| Compound | Eg (eV) |
|---|---|
| ZnCu1.6Ag0.4SnSe4 | 0.95 |
| silver bismuth ditelluride | 0.3 |
| Cu0.2Ag0.8InTe2 | 0.93 |
| UAgCu4 | 0 |
| Ag0.5In0.5ZnS2 | 1.95 |
| silver orthothioarsenite | 2.0 |
| Ag2SnTe3 | 0.08 |
| AgAlSnSe4 | 1.85 |
| silver monofluoride | 2.8 |
| AgRhO2 | 1.7 |